What is the band gap of Lu? It has none, as it is a metal. Lu2SO2 is a wide-gap material with a band gap of 4.48 eV.